For Cu0.2Ag0.8InTe2, Eg = 0.93 eV.

What is the gap of AgNbO3? It is around 2.8 eV.